Bandgap
- CuBi2O4: 1.75 eV
- Bi2YO4Cl: 2.5 eV